Table 2. Forbidden gap of some solids
Material	Eg (eV)
BTa2	0
BN (hexagonal)	5.96
BP	2.0
Re2B	0
NbB	0
WB	0